Some typical values of the forbidden gap are 1.34 eV for Sb0.4Bi0.6SeI, 3.1 eV for SbNbO4, 0 eV for USb2, 0.98 eV for IrSb2, 2.49 eV for Cs3Bi1.34Sb0.66Br9, 0 eV for Ag3Sb, 1.0 eV for Rb3Sb, 0 eV for LaRu4Sb12, 0 eV for PdSbTe and 0.53 eV for TaFeSb.